Band gap
- osmium monosilicide: 0.34 eV
- RbOs2O6: 0 eV
- Os2Sc: 0 eV
- Os3Th7: 0 eV
- PrOs4P12: 0 eV
- NaOsO3: 0.1 eV